Ag₂BaSnSe₄ has a band gap of about 1.42 eV.

What is the band gap of RbZnAgS₂? It is approximately 2.05 eV.

Ag₃PS₄ is a semiconductor. Its band gap is 2.43 eV.

BiAgOS has a wider band gap (1.5 eV) than Pb₁₀Ag₃Sb₁₁S₂₈ (1.39 eV).

LaAgSb₂ is metallic, so its band gap is 0 eV.